| Material | Eg (eV) |
|---|---|
| Cs4HgSe4HO0.5 | 1.7 |
| cadmium(II) selenide | 1.74 |
| PbTe0.65Se0.35 | 0.3 |
| iron diselenide | 0.9 |
| Li2BaSiSe4 | 2.47 |
| PbSe0.5Te0.5 | 0.3 |
| zinc(II) selenide (ZnSe) | 2.7 |
| molybdenum diselenide (MoSe2) | 1.1 |
| Ba3SnSb2Se8 | 0.97 |
| Pb0.94Sn0.06Se0.94Te0.06 | 0.16 |